Ditellurium bromide (Te2Br) has a gap of 0.6 eV.

Lead dibromide (PbBr2) possesses a gap of approximately 4.23 eV.

Pb3.0SBr1.2I2.8 and CsPb2Cl1.77Br3.23 have gaps of 2.26 and 3.91 eV, respectively.

With a gap of about 0.22 eV, bismuth monobromide is a narrow-gap material.

The conduction band of triniobium octabromide lies approximately 0.37 eV above its valence band.

The valence and conduction bands of Cs3Bi1.6Sb0.4Br9 are separated by around 2.52 eV.

For CsSnBrCl2, the gap is 2.42 eV.

Another example is RbPb2Br4I, with a gap of 2.94 eV.

CdSnSBr2 exhibits a gap of about 2.72 eV.